Some typical values of the band gap are 1.42 eV for Ag₂BaSnSe₄, 2.03 eV for Li₂MnSnSe₄, 0.14 eV for SnTe(PbSe)₄ and 0 eV for Sn₄Ir.